Measured properties

## NbSe2 (P63/mmc, powder): Share of NbSe2 that changes from the 2H to the 4Hb polytype when 3% of the Nb is replaced by Ti (Rietveld estimate for powder annealed at 850 degC; with 0.5% Ti it stays mainly 2H)
Experimental results
value: 86 wt%